Researchers measured NiB (Cmcm) and found that its unit cell is a = 2.92 Å, b = 7.4 Å, c = 2.97 Å.
When CeGe3Rh (I4mm, powder, 300 K) is measured, the unit cell is a = 4.4 Å, c = 10.02 Å.
Researchers measured Mn3Pt (Pm-3m) and found that its unit cell is a = 3.83 Å.
Researchers measured Cu2H2C2N3Cl2 (Pnna, 90 K) and found that its unit cell is a = 6.77 Å, b = 6.89 Å, c = 12.36 Å, 13.1 Å³ per atom.
Researchers measured Ti0.51Nb0.49N (Fm-3m, cubic rock-salt) and found that its unit cell is a = 4.32 Å.
When CuGa0.8Al0.2O2 (Pna21) is measured, the unit cell is a = 5.44 Å, b = 6.59 Å, c = 5.26 Å.
When CsClO3 (R3m, 298 K) is measured, the unit cell is a = 6.42 Å, c = 8.25 Å.
When SrTiCu4P4O17 (P4212, 296 K) is measured, the unit cell is a = 9.52 Å, c = 7.01 Å, 11.8 Å³ per atom.